Measured properties

compound & method & value [Å per unit S fraction x] \\
\hline
ZnCu2SnSe4 (I-4, powder): Slope of the lattice constant c against the fraction x of Se replaced by S in Cu2ZnSn(SxSe1-x)4, from a linear fit over x = 0 to 1 with c = 11.345 Å at x = 0 (negative: c shrinks as S is added) & experiment & -0.516 \\